Another example is Ba0.42Sr0.58Si2, with a band gap of about 1.17 eV. Strontium thiogallate (SrGa2S4)'s band gap is approximately 4.4 eV. Sr3SbN is characterized by a band gap of 1.15 eV. SrNi2P2 is a metal, with no band gap. SrSn0.8Al0.2O3 possesses a band gap of 4.0 eV. Bi3Sr is a metal (E_g = 0 eV).